Take the band gap of K4GeSe4 to be 2.46 eV. NbPtGe is a metal, with no band gap.